CaMg1.42Zn0.58N2
Bandgap: 2.8 eV

magnesium antimonide (Mg3Sb2)
Bandgap: 0.82 eV

MgSrSnSe4
Bandgap: 1.8 eV

NbMg2
Bandgap: 0 eV